The band gap of SrY2S4 is 3.1 eV.

Li2SrMn2N2 is metallic, so its band gap is 0 eV.

Consider Sr3Ti2O7, which has a band gap of 3.2 eV.

For SrIr2, the band gap is zero.